Table 3. Band gap of some solids
Material	Eg (eV)
Cu3AsS3	1.0
Cu6Si6O18	3.52
Cu0.59Ga0.575Ge0.42S2	2.41
Cs3Cu2I5	3.8
CuBi(PSe3)2	1.2
Cu0.55Ag0.4InTe2	0.89